NpRh3 is a metal, with no energy gap. Ce2Re3Si5 is a metallic conductor, and has no energy gap. W3Re is a metal (E_g = 0 eV). The energy gap of Ta2Re3 is 0 eV, as it is metallic. Another example is ReSi1.75, with an energy gap of 0.15 eV. Mo3Re is a metallic conductor, and has no energy gap. ReSi2's energy gap is approximately 0.13 eV. ReSi is a metallic conductor, and has no energy gap. HfRe2 is a metallic conductor, and has no energy gap. The energy gap of Re3B is 0 eV, as it is metallic.